Another example is CuAgZnSnS₄, with a forbidden gap of 1.4 eV. For YTOS, Eg = 1.9 eV. Consider LiBa₂InS₄, which has a forbidden gap of approximately 3.05 eV. Cs₂Hg₃S₄ is known to have a forbidden gap of around 2.81 eV. Eg(Tl₄Sn₅S₁₂) = 1.51 eV. Ag₂BaGeS₄ (Eg = 2.12 eV) is a semiconductor. Osmium disulfide (OsS₂) is a semiconductor with a forbidden gap of 2.0 eV. ZnYb₂S₄ (Eg = 2.5 eV) is a semiconductor. Cu₂Tl₂SnS₄ has a forbidden gap of 1.4 eV. The accepted value for the forbidden gap of Sr₂ZnGe₂OS₆ is 3.3 eV.